The accepted value for the gap of CsCdSmSe₃ is around 2.47 eV. LaNi₉Si₄ has no gap: it is a metal. Nb₅SiB₂ has no gap: it is a metal. CaAlSi has no gap: it is a metal.